Values from experiment

According to lab measurements, La2Ti2O7 (Pna21) has a unit cell of a = 25.745 Å, b = 7.81 Å, c = 5.547 Å, 12.67 Å³ per atom. According to lab measurements, PbMoO3 (Pm-3m, powder) has a unit cell of a = 3.999 Å. In the laboratory, NiAs2 (Pnnm) shows a unit cell of a = 4.758 Å, b = 5.795 Å, c = 3.544 Å. According to lab measurements, SrMnO3 (P63/mmc, powder, 4H hexagonal perovskite) has a unit cell of a = 5.454 Å, c = 9.092 Å.